Experiment gives TiBe12 (I4/mmm, polycrystal) a Young's modulus of 294.9 GPa.
Experiment gives TaC0.99 (Fm-3m) a Young's modulus of 552 GPa.